Experimental results

composition & method & value [× 10⁻⁶ per atm] \\
\hline
Ag (Fm-3m, polycrystal, 273 K): relative decrease of a wire's resistivity per atmosphere of hydrostatic pressure (positive means that it falls), at low pressure and 0 °C, corrected for the change of dimensions & experiment & 3.9 \\